The accepted value for the bandgap of NdSF is about 2.6 eV.

For CsSbS6, the bandgap is 2.25 eV.

It takes around 0.38 eV to lift an electron across the bandgap of NbS3 (P21/m).

Cu0.68Ga0.64Ge0.35S2 (Eg = 2.3 eV) is a semiconductor.